Table 6. Gap of some solids
Material	E_g (eV)
Ba3SnSb2Se8	0.97
antimony telluride (Sb2Te3)	0.3